| composition | value [A], experimental |
|---|---|
| Al5Mo (P321): Lattice constant a of the trigonal intermediate-temperature form of MoAl5 (10 formula units per cell; reported in P3, with published coordinates of P321 symmetry) | 4.933 |
| BaTiO3 (P63/mmc, 6-layer polytype, powder): Fe-Ti distance across the shared octahedral face for Fe3+ on the Ti(2) site in 6H BaTiO3 with 10% of Ti replaced by Fe, fired at 1250 C | 2.7 |